Band gap
- Y2PdGe3: 0 eV
- YBa2Cu3O6: 1.7 eV
- YTiO3: 1.0 eV
- Ba3Y4O9: 5.59 eV
- YV2Al20: 0 eV
- YP: 1.0 eV